What is the bandgap of Yb2Ni12P7? It has none, as it is a metal. Take the bandgap of LaZn3P3 to be about 0.4 eV. The bandgap of P3Pd7 is 0 eV, as it is metallic. Rb4GeP4Se12 possesses a bandgap of 2.0 eV. The bandgap of As0.7P0.3 (0.28 eV) is narrower than that of MgGeP2 (2.0 eV).